Consider CsAl0.33W1.67O6, which has a band gap of around 3.5 eV.

VO₂ is characterized by a band gap of 0.65 eV.

The band gap of Cu₃NaSn₂O₆ is 2.2 eV.

Going from TbMn₂O₅ to RbPb₂Nb₃O₁₀, the band gap rises from 1.4 eV to 2.6 eV.

Take the band gap of Gd₃WO₆Cl₃ to be around 3.65 eV.